Sr2CdGe2OS6 has a 3.13 eV band gap.

Li2SrSnS4 has a band gap of 3.1 eV.

Sr2InO3CuSe is a semiconductor whose band gap is 1.88 eV.

The valence and conduction bands of SrTmCuS3 are separated by 2.57 eV.

Sr2CeIrO6 is characterized by a band gap of 0.3 eV.

What is the band gap of Rh4Sn13Sr3? It has none, as it is a metal.